formula, source, band gap [eV]
"SrMnGe2O6 (C2/c, powder, diffuse reflectance)", measured, 3.4
"KCuLa2S6 (C2/c, powder, diffuse reflectance, 295 K)", measured, 2.4
"ErCrO3 (Pnma, powder, UV-Vis diffuse reflectance)", measured, 3.3
"Ni0.94Mn0.06O (R-3m, nanostructure, UV-visible absorption)", measured, 3.8
"InAs0.13P0.87 (F-43m, photoluminescence, 4 K)", measured, 1.3
"TlPbI3 (Cmcm, UV-vis-IR absorption spectroscopy)", measured, 2.2
"LaPdBi (F-43m, polycrystal, Arrhenius slope of high-temperature resistivity)", measured, 0.1
"BiOBr0.8I0.2 (P4/nmm, diffuse reflectance)", measured, 2.1
"FeSb2 (Pnnm, marcasite, orthorhombic Pnnm, four-probe resistivity)", measured, 0.033
"Sn0.97Ni0.03O2 (P42/mnm, diffuse reflectance absorption edge)", measured, 3.8
"LiGa0.55In0.45Te2 (I-42d, optical absorption, 300 K)", measured, 1.8
InSb (F-43m), measured, 0.2
"Cu2CdSnS4 (I-42m, film, external quantum efficiency onset of a solar cell)", measured, 1.4
"CuGaSe2 (I-42d, experimental value quoted from Samanta)", measured, 1.7
"Bi7O5F11 (C2, UV-vis diffuse reflectance)", measured, 4.0
"GaAs (F-43m, nanostructure, zinc blende, photoluminescence excitation, 6 K)", measured, 1.5
"NiO0.96F0.04 (R-3m, film, optical transmission)", measured, 3.5
"LaWN3 (R3c, powder)", measured, 1.2
"Li2MgGeO4 (Pmn21, powder, orthorhombic Pmn2_1, diffuse reflectance spectroscopy, 300 K)", measured, 5.5
"MnPS3 (C2/m, layered MPS3 structure, optical, 5 K)", measured, 2.9
"Sr2FeGe2S6O (P-421m, powder, diffuse reflectance, 295 K)", measured, 2.2
"GaS (P63/mmc, layered hexagonal, photoconductivity spectroscopy)", measured, 2.5
"BiOBr (P4/nmm, nanostructure, layered BiOBr, UV-vis absorption spectrometry)", measured, 2.8
"BiTeCl (P63mc, polar hexagonal layered, optical spectroscopy)", measured, 0.7
"Ge2Sb2Te5 (Fm-3m, film, metastable rock salt, scanning tunneling spectroscopy)", measured, 0.5
"SnSe (Pnma, monolayer, alpha phase monolayer, staggered black-phosphorus type, scanning tunneling spectroscopy, 4.2 K)", measured, 2.1
"Fe2O3 (R-3c, film, hematite (alpha), UV-vis absorption)", measured, 2.1
"C22H14 (P-1, upper end of the quoted range of measured gaps)", measured, 2.4
"Mo0.99Pd0.01S2 (P63/mmc, film, optical transmission)", measured, 1.4
"GeS (Pnma, nanostructure, 60 layers, absorption edge)", measured, 1.6
"VOCl (Pmmn, orthorhombic layered oxyhalide (FeOCl type), optical absorption)", measured, 2.0
"Zn0.6Cd2.4P2 (P42/nmc, film, 300 K)", measured, 0.7